Some typical values of the forbidden gap are 1.53 eV for Cd0.99Be0.01Te, 2.85 eV for Ag2Mo3Te3O16, 0.22 eV for indium(II) telluride (InTe), 0 eV for iridium ditelluride, 0 eV for TeY and 1.2 eV for Ga2Se0.6Te2.4.